Bi2W2O9's band gap is 3.0 eV. Another example is BaZr0.84Fe0.16O3, with a band gap of about 3.0 eV. $E_g$(Ti0.997V0.003O2) = 3.16 eV. Take the band gap of Ca0.999Eu0.001MgSi2O6 to be 7.9 eV. Zn2In2O5 is characterized by a band gap of 2.9 eV. Cu2OSeO3 has a 2.5 eV band gap. Ca3Al2Ge3O12 has a wider band gap (6.0 eV) than Gd4Ti(SeO)4 (0.38 eV). What is the band gap of Lu0.5Ho0.5VO4? It is approximately 3.68 eV. For SbTaO4, the band gap is 3.7 eV.